For Cs₂TeBr₆, the band gap is 2.2 eV. CuCr₂S₄ is a metallic conductor, and has no band gap. What is the band gap of Na₂Cr₃As₃? It has none, as it is a metal. The accepted value for the band gap of Cr₂S₃ is 0.9 eV. CdCr₂Se₄ is a semiconductor with a band gap of about 1.3 eV. It takes 0.5 eV to lift an electron across the band gap of AgCrSe₂.